Bandgap
- Sb2Se1.5Te1.5: 0.09 eV
- rubidium hexaiodotellurate: 1.43 eV
- CuTlTe2: 0.9 eV
- zinc indium telluride: 1.4 eV